Sb2Se1.5Te1.5
Bandgap: 0.09 eV

CoSb₂
Bandgap: 0.17 eV

La₂CuSbS₅
Bandgap: 2.06 eV

CoSb₃
Bandgap: 0.23 eV